The band gap of Ba2Si5N8 is around 4.43 eV. The valence and conduction bands of Cu6Si6O24H12 are separated by 3.8 eV. BaSi2O2N2 (E_g = 6.6 eV) is an insulator. Take the band gap of Sr2MgSi2O7 to be 7.0 eV. FeSi is a narrow-gap material. Its band gap is approximately 0.06 eV. Ba1.9Eu0.1MgSi2O7 is an insulator with a band gap of 6.89 eV.